{"formula": "LiNbO3 (R3c, ferroelectric, congruent, UV-VIS absorption)", "source": "experimental", "optical gap [eV]": 3.9}
{"formula": "SiHO0.14 (P-3m1, diffuse reflectance)", "source": "experimental", "optical gap [eV]": 2.5}
{"formula": "In2S3 (I41/amd, at an unstated temperature, on a film)", "source": "experimental", "optical gap [eV]": 2.1}
{"formula": "CuTaN2 (R-3m, powder, diffuse reflectance)", "source": "experimental", "optical gap [eV]": 1.5}
{"formula": "Cs2TiBr6 (Fm-3m, film, optical absorption onset)", "source": "experimental", "optical gap [eV]": 1.7}
{"formula": "La2Sn2O7 (Fd-3m, from a plot of α² for direct transitions, at an unstated temperature, by spectroscopic ellipsometry, on an epitaxial film)", "source": "experimental", "optical gap [eV]": 4.2}
{"formula": "Cs4PbBr6 (R-3c, powder, diffuse reflectance, 295 K)", "source": "experimental", "optical gap [eV]": 3.6}
{"formula": "Mo0.98Fe0.02S2 (P63/mmc, film, 1 layer, room-temperature photoluminescence)", "source": "experimental", "optical gap [eV]": 1.8}
{"formula": "Sr2CaMoO6 (P21/c, at room temperature, from the onset of optical absorption)", "source": "experimental", "optical gap [eV]": 2.7}
{"formula": "CsPb2Cl5 (I4/mcm, powder, diffuse reflectance onset)", "source": "experimental", "optical gap [eV]": 4.5}
{"formula": "Zn(SbO3)2 (P42/mnm, the weak onset of a forbidden direct transition, at an unstated temperature, from a Tauc plot, on a single crystal)", "source": "experimental", "optical gap [eV]": 3.4}
{"formula": "KBe2BO3F2 (R32, lowest (excitonic) peak in VUV reflection, 7 K)", "source": "experimental", "optical gap [eV]": 9.7}